The band gap of Cd(SbO3)2 (3.48 eV) is narrower than that of K3GeS3(OH)(H2O) (3.7 eV).